Experiments find that Ca0.33V2O5 (C2/m, beta, monoclinic, 300 K) has a highest zone-centre phonon of 978 cm⁻¹.
Experiments find that Na3AlH6 (P21/c) has a highest zone-centre phonon of 1560 cm⁻¹.
Experiment gives FeWO4 (P2/c) a highest zone-centre phonon of 875 cm⁻¹.
Experiment gives GdGa3(BO3)4 (R32, powder) a highest zone-centre phonon of 1340 cm⁻¹.
Experiments find that K2PdC2 (P-3m1, powder) has a highest zone-centre phonon of 1850 cm⁻¹.
Experiments find that In2O3 (R-3c, the highest Raman-active mode, of Eg symmetry, at room temperature, by Raman scattering, on a powder) has a highest zone-centre phonon of 590 cm⁻¹.
Experiments find that AgVO3 (C2/c, powder) has a highest zone-centre phonon of 930 cm⁻¹.
Experiment gives YbAl3 (Pm-3m, cubic AuCu3-type, 150 K) a highest zone-centre phonon of 282 cm⁻¹.
Experiment gives LaFeO3 (Pnma, at 80 K, by Raman scattering, on a powder) a highest zone-centre phonon of 642 cm⁻¹.
Experiment gives CaWO4 (I41/a) a highest zone-centre phonon of 911 cm⁻¹.
Experiments find that Sn (Fd-3m, film, alpha-Sn, diamond structure) has a highest zone-centre phonon of 197 cm⁻¹.
Experiment gives SmVO4 (I41/amd) a highest zone-centre phonon of 877 cm⁻¹.
Experiment gives Cs2AgBiBr6 (Fm-3m) a highest zone-centre phonon of 175 cm⁻¹.
Experiments find that In2S3 (I41/amd, beta, 300 K) has a highest zone-centre phonon of 368 cm⁻¹.
Experiment gives S (Fddd, powder, orthorhombic S8) a highest zone-centre phonon of 470 cm⁻¹.
Experiment gives NbAs (I41md, at room temperature, by Raman spectroscopy, on a single crystal) a highest zone-centre phonon of 268 cm⁻¹.